| Material | Band gap (eV) |
|---|---|
| La₂Rh₃Ge₅ | 0 |
| GeS0.79Se0.21 | 1.49 |
| ScPdGe | 0 |
| Cu0.635Ga0.62Ge0.375S2 | 2.29 |
| Ta₅Ge₃ | 0 |
| LaCoGe₃ | 0 |